What is the band gap of BaBi₂Nb₂O₉? It is 3.3 eV.

NbPRh is a metal, with no band gap.

KTa0.5Nb0.5O3's band gap is approximately 3.6 eV.

The band gap of Nb₂InC is 0 eV, as it is metallic.

MgNb₂O₆ is a wide-gap material with a band gap of about 4.2 eV.

For Nb₂AlC, the band gap is zero.